According to lab measurements, KRb2ScF6 (Fm-3m, 300 K) has a unit cell of a = 9.019 Å, 18.34 Å³ per atom.
In the laboratory, CrSb2 (Pnnm) shows a unit cell of a = 6.027 Å, b = 6.874 Å, c = 3.272 Å, 22.59 Å³ per atom.
According to lab measurements, MnSb2S4 (Pnma) has a unit cell of a = 11.459 Å, b = 3.823 Å, c = 14.351 Å, 22.45 Å³ per atom.
In the laboratory, C10H16N2O4 (P21/c, 180 K) shows a unit cell of b = 5.438 Å.
According to lab measurements, Mo0.9Ta0.1S2 (P63/mmc) has a unit cell of a = 3.175 Å, c = 12.35 Å.
According to lab measurements, C20H14N6PdS4 (P-1, 293 K) has a unit cell of 12.25 Å³ per atom.
In the laboratory, C6H4O4NSCl (P21/c, 120 K) shows a unit cell of 12.40 Å³ per atom.
In the laboratory, NaBiS2 (Fm-3m) shows a unit cell of a = 5.76 Å.